Some typical values of the band-gap energy are 2.36 eV for K₂Sn₂S₅, 2.16 eV for Ba₄Ga₄SnSe₁₂, 1.71 eV for SnS1.25Se0.75, 1.16 eV for ZrSnS₃, 2.3 eV for Nb₂Sn₂O₇, 1.79 eV for SnS1.62Se0.38, 2.77 eV for BaHgSnS₄, 0.18 eV for stannous telluride (SnTe), 0 eV for Ni₃Sn and 1.6 eV for In₄SnSe₄.